For Zn5In2S8, E_g = 2.84 eV. The accepted value for the band gap of TlInGe2Se6 is around 2.38 eV. YbIn5Co is a metal (E_g = 0 eV). Ga0.75In0.25Sb exhibits a band gap of 0.5 eV. The band gap of LaIn3 is 0 eV, as it is metallic. Take the band gap of Na2In2GeS6 to be 3.17 eV.